{"formula": "Mn2SiO4 (Pnma)", "source": "lab-measured", "elastic constant C23 [GPa]": 95.2}
{"formula": "ZnSb (Pbca, 300 K)", "source": "lab-measured", "elastic constant C23 [GPa]": 31.1}
{"formula": "AlHO2 (Pmn21)", "source": "lab-measured", "elastic constant C23 [GPa]": 49.7}
{"formula": "Mg2SiO4 (Imma)", "source": "lab-measured", "elastic constant C23 [GPa]": 105}
{"formula": "MgSiO3 (Pnma)", "source": "lab-measured", "elastic constant C23 [GPa]": 139}
{"formula": "In4Se3 (Pnnm)", "source": "lab-measured", "elastic constant C23 [GPa]": 22.4}
{"formula": "Bi2Ga4O9 (Pbam, 295 K)", "source": "lab-measured", "elastic constant C23 [GPa]": 70.5}
{"formula": "KNO3 (Pnma)", "source": "lab-measured", "elastic constant C23 [GPa]": 16.8}